ZnIn2S4 (hexagonal) is characterized by a band gap of about 2.29 eV.

Take the band gap of OsAsS to be 1.3 eV.

The accepted value for the band gap of NaInS1.5Se0.5 is 2.89 eV.

Consider LiLaSiS4, which has a band gap of 3.71 eV.